The band gap in SiSbTe3 amounts to 0.6 eV.

Ca2GdSbO6 has a band gap of 4.7 eV.

Consider Bi0.6Sb1.4Te3, which has a band gap of 0.18 eV.

LaRhSb has a band gap of 0 eV. It is a metal.